In2FeS3.6Se0.4 is characterized by a band gap of approximately 1.33 eV.

It takes approximately 1.86 eV to lift an electron across the band gap of Ba₂ThCu₂S₅.

Another example is Cu₃GdS₃, with a band gap of 1.62 eV.

Ag₂ZnSiS₄ ($E_g$ = 3.28 eV) is a wide-gap material.